| Crystal | $E_g$ (eV) |
|---|---|
| Dy | 0 |
| DyBi | 0 |
| Dy4GaSbS9 | 2.58 |
| Bi0.6Dy0.4VO4 | 2.62 |
| Dy2O3 | 5.0 |
| DyCrO3 | 3.28 |
| MgDy2S4 | 2.38 |
| DyNbO4 | 4.93 |
| Dy4Ti(SeO)4 | 0.31 |
| LaErS3 | 1.6 |